| composition | unit cell, lab-measured |
|---|---|
| Tm2O2S (P-3m1, powder) | c = 6.521 Å |
| N2SeS2Cl2 (P21/c) | 22.47 Å³ per atom |
| H9C3SIBr2 (C2/c, 293 K) | 15.46 Å³ per atom |
| Er2SnAu2 (P42/mnm) | a = 7.782 Å, c = 7.396 Å, 22.39 Å³ per atom |
| (NH4)2CuCl4 (Cmce) | a = 15.46 Å |
| GaH6CPO5F (P-1, 120 K) | 9.04 Å³ per atom |
| Cu13Ge3MoS16 (P-43n, 293 K) | a = 10.598 Å, 18.03 Å³ per atom |
| C18H12 (C2/c, powder) | b = 6.205 Å |
| Sb2SeS2 (Pnma, powder, 300 K) | a = 11.527 Å, b = 3.882 Å, c = 11.379 Å |
| K6Tl2Sb3 (C2/c) | 36.89 Å³ per atom |
| Bi12GeO20 (I23) | a = 10.145 Å |
| Hf2Co4P3 (P-62m) | a = 12.056 Å, c = 3.625 Å, 12.67 Å³ per atom |
| TiPtGe (Pnma, powder) | b = 3.89 Å |
| LaCrO3 (Pnma, powder, orthorhombic perovskite, Pnma setting, 300 K) | a = 5.483 Å, b = 7.769 Å, c = 5.507 Å |
| ErGaCo (Pnma) | a = 6.973 Å, b = 4.35 Å, c = 6.98 Å, 17.64 Å³ per atom |
| Fe0.97Sb1.99As0.02O4 (P42/mbc) | a = 8.607 Å, c = 5.909 Å |
| Co2.3Zn0.7O4 (Fd-3m) | a = 8.086 Å |
| H14C6O3 (P21/c, 120 K) | 7.87 Å³ per atom |
| CuWO4 (P-1) | a = 4.71 Å, b = 5.845 Å, c = 4.888 Å |
| Cs2UP2O10 (P21/c, 193 K) | 18.12 Å³ per atom |
| Fe1.02Mo0.87Ni0.11P1.00 (Pnma) | a = 5.952 Å, b = 3.707 Å, c = 6.846 Å |
| PbS (Fm-3m, 250 K) | a = 5.93 Å, 26.06 Å³ per atom |
| GdClO (P4/nmm) | a = 3.95 Å, c = 6.671 Å |
| InSb2Se4Br (C2/m, 293 K) | 27.35 Å³ per atom |
| K3NiO2 (P41212) | a = 6.036 Å, c = 14.059 Å, 21.34 Å³ per atom |
| KZr2P3O12 (R-3c) | a = 8.71 Å, c = 23.89 Å, 14.53 Å³ per atom |
| Ga3Ir (P42/mnm, powder) | a = 6.465 Å, c = 6.568 Å |
| Pr26Ru8In9 (P4/mbm, polycrystal) | a = 12.205 Å |
| BaGe2 (I41/amd) | a = 4.769 Å, c = 14.737 Å, 27.93 Å³ per atom |
| VO2 (P42/mnm, film, 220 nm) | a = 4.554 Å |
| HfB2O5 (P21/c) | a = 4.385 Å, b = 6.906 Å, c = 8.976 Å |
| Cr0.25Al0.75N (Fm-3m, film) | a = 4.089 Å |